PbSbO2I
Band-gap energy: 2.48 eV

terbium sesquioxide (Tb2O3)
Band-gap energy: 3.8 eV

PbO (tetragonal)
Band-gap energy: 1.9 eV

strontium orthovanadate
Band-gap energy: 3.75 eV

manganese(II) pyrovanadate
Band-gap energy: 1.75 eV

vanadium(III) oxide chloride
Band-gap energy: 2.0 eV

Ba2ZrTiO6
Band-gap energy: 3.3 eV

manganese(II) oxide (MnO)
Band-gap energy: 3.6 eV

Pb2Se2O7
Band-gap energy: 3.49 eV

cuprous ferrite (CuFeO2)
Band-gap energy: 1.5 eV